PbTe0.65Se0.35
Gap: 0.3 eV

lead(IV) oxide
Gap: 1.7 eV